Laboratory data

- TbRu2PC (Cmcm): unit cell (experimental) c = 7.05 Å
- Mn2.6Ga (I4/mmm, 300 K): unit cell (experimental) a = 3.91 Å, c = 7.122 Å
- HoBRh3 (Pm-3m): unit cell (experimental) a = 4.16 Å, 14.40 Å³ per atom
- NdB6 (Pm-3m): unit cell (experimental) a = 4.118 Å, 9.98 Å³ per atom
- In2Ag (I4/mcm): unit cell (experimental) a = 6.881 Å, c = 5.62 Å, 22.17 Å³ per atom
- Sb0.8Bi0.2SI (Pnma, 300 K): unit cell (experimental) a = 8.528 Å, b = 4.11 Å, c = 10.187 Å
- Ca0.81Sr0.19Co1.90As2 (I4/mmm): unit cell (experimental) a = 3.987 Å, c = 10.536 Å
- Cu3N (Pm-3m, film): unit cell (experimental) a = 3.83 Å